| Crystal | $E_g$ (eV) |
|---|---|
| barium molybdate(VI) (BaMoO₄) | 4.43 |
| TbMo₆Se₈ | 0 |
| molybdenum monoboride | 0 |
| OsMo | 0 |
| Sr₂CaMoO₆ | 2.7 |
| NbMo₆S₈ | 0 |
| CeMo₂Si₂C | 0 |
| Mo₄Ru₂Se₈ | 1.3 |
| LaTaO₂N | 1.9 |
| thorium(IV) nitride | 1.7 |